Tl₄SiSe₄ is known to have a band gap of 1.7 eV.

The band gap in RhSe₃ amounts to 0.7 eV.

FeSe₂ is a semiconductor whose band gap is 0.9 eV.

$E_g$(Cs₂SnAs₂Se₉) = 1.45 eV.

Cu1.1Al0.9Se1.9 has a band gap of 2.61 eV.

Pd₁₇Se₁₅ is a metal, with no band gap.

CuBi(PSe₃)₂ has a band gap of about 1.2 eV.

Li₂ZnGeSe₄ is characterized by a band gap of around 2.5 eV.

KH₃(SeO₃)₂ exhibits a band gap of 4.88 eV.

Cs₅P₅Se₁₂ is characterized by a band gap of 2.17 eV.